Experiments find that LiMnTiO4 (Fd-3m, 293 K) has a unit cell of a = 8.38 Å. Experiments find that Na2Ga2GeS6 (Fdd2, 293 K) has a unit cell of a = 12.41 Å, b = 22.73 Å, c = 7.27 Å. Experiment gives NiH12SO10 (C2/c) a unit cell of 8.8 Å³ per atom. Experiments find that GdRh3B (Pm-3m, powder) has a unit cell of a = 4.18 Å. Experiment gives Ba3B3Pb2ClO9 (C2221, 296 K) a unit cell of a = 10.47 Å, b = 14.44 Å, c = 7.95 Å, 16.7 Å³ per atom. Experiment gives YNb6Sn6 (P6/mmm, 293 K) a unit cell of a = 5.75 Å, c = 9.5 Å, 20.9 Å³ per atom. Experiment gives PtC5N3H9Cl2 (Pca21, 150 K) a unit cell of a = 16.76 Å, b = 6.26 Å, c = 8.22 Å, 10.8 Å³ per atom. Experiments find that SrP2O6 (P21/c) has a unit cell of 13.8 Å³ per atom. Experiment gives Cd4SiS6 (Cc) a unit cell of a = 12.31 Å, b = 7.04 Å, c = 12.34 Å. Experiments find that Cr2Se3 (R-3, rhombohedral, NiAs-derived, hexagonal setting) has a unit cell of c = 17.38 Å. Experiment gives BaV2Cu2O8 (I-42d) a unit cell of a = 12.74 Å, c = 8.15 Å, 12.7 Å³ per atom. Experiments find that K14Fe4O13 (P21/c) has a unit cell of 18.8 Å³ per atom. Experiments find that ZrVAl (P63/mmc) has a unit cell of c = 8.66 Å. Experiment gives Ho2Sn2O7 (Fd-3m, powder) a unit cell of a = 10.37 Å. Experiments find that FeGa2.814Al0.186 (P42/mnm) has a unit cell of a = 6.27 Å, c = 6.56 Å. Experiments find that Sb2ClF17 (P21/c, 299 K) has a unit cell of 14.9 Å³ per atom. Experiments find that CuH3NCl (I213, 146 K) has a unit cell of a = 8.41 Å, 12.4 Å³ per atom. Experiments find that Mn2(PO4)F (C2/c, triplite (1b) type, monoclinic, C2/c setting) has a unit cell of a = 13.41 Å, b = 6.51 Å, c = 10.09 Å. Experiment gives CdNi (Fd-3m, 293 K) a unit cell of a = 11.39 Å, 15.4 Å³ per atom. Experiment gives C26H12Cl4FeO2S12 (C2/c, 296 K) a unit cell of 14.9 Å³ per atom. Experiment gives Nb0.2Ta0.8Se2 (P63/mmc) a unit cell of a = 3.44 Å, c = 12.55 Å. Experiments find that Si0.5Ge0.5 (Ia-3) has a unit cell of a = 6.78 Å. Experiments find that DyAsO4 (I41/amd) has a unit cell of a = 7.06 Å, c = 6.31 Å. Experiment gives MnSb2Se4 (C2/m) a unit cell of a = 13.08 Å, b = 3.96 Å, c = 15.24 Å. Experiments find that LaAl0.42Ge0.58 (Cmcm) has a unit cell of a = 4.56 Å, b = 11.61 Å, c = 4.18 Å. Experiments find that TiPtGe (Pnma, powder) has a unit cell of c = 7.5 Å. Experiments find that La10Si8O3 (P6/mmm, 298 K) has a unit cell of a = 10.97 Å, c = 4.68 Å, 23.2 Å³ per atom. Experiment gives UP2H6C2O12 (P-1, 296 K) a unit cell of 12.4 Å³ per atom. Experiments find that VOF3 (P21/c, 183 K) has a unit cell of 13.0 Å³ per atom. Experiments find that Eu3B2O6 (R-3c) has a unit cell of a = 9.07 Å, c = 12.54 Å, 13.5 Å³ per atom. Experiment gives Li3SbO4 (P2/c, 293 K) a unit cell of a = 5.15 Å, b = 6.08 Å, c = 5.13 Å. Experiments find that Pd5InSe (P4/mmm, powder) has a unit cell of a = 4.03 Å, c = 6.98 Å.